Li0.2Na0.8AsSe2 has a 1.57 eV band gap.

Li2Pd3B is metallic, so its band gap is 0 eV.